What is the band gap of Li0.9Zn0.1Ge1.9Ga0.1N3? It is about 3.72 eV. Li0.95Zn0.05Ge1.95Ga0.05N3 is a wide-gap material. Its band gap is 3.81 eV. LiC12 is metallic, so its band gap is 0 eV. Lithium hexathiohypodiphosphate is a wide-gap material whose band gap is around 3.74 eV. The band gap is 3.65 eV in Li5AlSe4, against 2.5 eV in Li2ZnGeSe4. The band gap in Li4WO5 amounts to about 4.0 eV. What is the band gap of lithium zinc arsenide (LiZnAs)? It is 1.51 eV. The conduction band of Li0.6Ag0.4GaS2 lies approximately 3.4 eV above its valence band. For lithium aluminum nitride (Li3AlN2), the band gap is around 4.4 eV.